Reported measurements

- MnGeO3 (R-3): Clapeyron slope dP/dT of the pressure-induced ilmenite-to-perovskite transition of MnGeO3 between 700 and 1400 degC; negative means the transition pressure falls on heating (uncertainty 0.0006 GPa/degC): value (measured) -0.0034 GPa/degC